Laboratory data

composition, source, value [A^3/atom]
"Zr (Im-3m, polycrystal, 295 K): Volume per atom of bcc (beta) Zr compressed to 60.0 GPa at room temperature (down smoothly from 17.514 A^3 at 36.0 GPa, with no isostructural collapse)", measured, 15.727
"Ru (P63/mmc, powder): Volume per atom of hcp Ru with 33 at.% of the Ru replaced by Ir, at ambient conditions; larger than the 13.575 A^3 per atom quoted for pure Ru", measured, 13.77
"Zr (Im-3m, polycrystal, 295 K): Volume per atom of bcc (beta) Zr compressed to 79.9 GPa at room temperature (down from 17.514 A^3 at 36.0 GPa)", measured, 14.626